Values from experiment

compound & method & unit cell \\
\hline
C6H3I2NO2 (P21/m, 100 K) & experiment & a = 4.18 Å, b = 15.03 Å, c = 6.8 Å \\
CsPbCl3 (Pnma, powder) & experiment & c = 7.91 Å \\
BaO2 (I4/mmm) & experiment & a = 3.78 Å \\
NdB2Rh3 (P6/mmm) & experiment & a = 5.44 Å, c = 3.12 Å, 13.3 Å³ per atom \\
MnCO3 (R-3c) & experiment & a = 4.78 Å, c = 15.65 Å \\
Li2AgBi (F-43m) & experiment & a = 6.74 Å, 19.1 Å³ per atom \\
Ca2LiCoN2 (P42/mnm, 293 K) & experiment & a = 5.28 Å, c = 6.73 Å \\
PbCSNCl (Pnma, 293 K) & experiment & a = 10.17 Å, b = 4.25 Å, c = 9.59 Å, 20.7 Å³ per atom \\
SrMnBi2 (I4/mmm, powder, tetragonal layered AMnBi2 type, 300 K) & experiment & a = 4.56 Å, c = 23.1 Å \\
C5Cl4 (P21/c, 100 K) & experiment & 17.5 Å³ per atom \\
C11H16S2 (P-1, 293 K) & experiment & 9.4 Å³ per atom \\
C4H4GaI3N2 (P-1, 123 K) & experiment & a = 7.15 Å, b = 9.4 Å, c = 9.52 Å \\
C22H15Cl2O6P (P1, 293 K) & experiment & a = 7.97 Å, b = 8.39 Å, c = 9.52 Å \\
C4H3S (P21/c, 173 K) & experiment & 12.0 Å³ per atom \\
Mn3AgAs3H2O12 (C2/c) & experiment & 11.8 Å³ per atom \\
Sm4Se3O4 (Amm2) & experiment & b = 3.94 Å \\